Values from experiment

According to lab measurements, Ge0.75Sn0.25S (Pnma, nanostructure, diffuse reflectance) has a band gap of 1.4 eV.
In the laboratory, CaS (Fm-3m) shows a band gap of 4.5 eV.